Laboratory data

By experiment, one obtains for Cu (Fm-3m) a bulk modulus of 135 GPa.

Measurements on LiYF4 (I41/a) yield a bulk modulus of 81 GPa.

Measurements on SnGa6Te10 (P3221, ceramic, filled beta-Mn type, SnAl6Te10 type, 298 K) yield a bulk modulus of 22 GPa.

By experiment, one obtains for NdGaO3 (Pnma, 77 K) a bulk modulus of 190 GPa.

By experiment, one obtains for BiTeCl (P63mc, powder, hexagonal layered low-pressure phase) a bulk modulus of 29 GPa.

Measurements on Na3P (P63/mmc, powder, hexagonal Na3As-type, 300 K) yield a bulk modulus of 26 GPa.

Measurements on ZnAl2O4 (Fd-3m, powder, normal spinel) yield a bulk modulus of 202 GPa.

Measurements on TiC (Fm-3m) yield a bulk modulus of 240 GPa.